With a band gap of 2.3 eV, Os2Si3 is a semiconductor.

OsAsS is a semiconductor whose band gap is 1.3 eV.

OsZr is a metal (Eg = 0 eV).

Os is a metal, with no band gap.

LaOs4P12 is a metal, with no band gap.

Y3Os4Ge13 is a metal, with no band gap.

OsP2 has a band gap of 1.2 eV.

Sc6OsTe2 is a metal (Eg = 0 eV).

HfOs2 has no band gap: it is a metal.

OsNb is a metal (Eg = 0 eV).